PbGeS₃
Band gap: 2.57 eV

BaCu2Ge0.3Sn0.7Se4
Band gap: 1.57 eV

LiLa₃GeS₇
Band gap: 3.02 eV

Co₂Ge₃Te₃
Band gap: 0.77 eV

GeV₄S₈ (F-43m)
Band gap: 0.3 eV

Mg₂GeSe₄
Band gap: 2.02 eV